Pb14As6S23's band gap is approximately 1.38 eV.

Take the band gap of EuErCuS3 to be 1.93 eV.

Silver aluminium sulfide has a 3.13 eV band gap.

GeS0.46Se0.54's band gap is around 1.36 eV.

TlS2 is characterized by a band gap of approximately 1.4 eV.

Take the band gap of Pb9As4S15 to be about 1.6 eV.